The energy gap is 2.71 eV in InI3 (P21/c), against 0.77 eV in AuIn5Te8. U2Pd2In is a metallic conductor, and has no energy gap. What is the energy gap of Ba3ScInO5Cu2S2? It is around 2.41 eV. The accepted value for the energy gap of InOOH is 3.7 eV. $E_g$(ZnIn2S4 (hexagonal)) = 2.29 eV. In0.93Ga0.07As is a narrow-gap material with an energy gap of 0.48 eV. The valence and conduction bands of copper indium selenide (CuInSe2) are separated by approximately 1.02 eV. CuGa0.75In0.25Se2 ($E_g$ = 1.46 eV) is a semiconductor. How wide is the energy gap in InAs0.66P0.34? It's around 0.7 eV.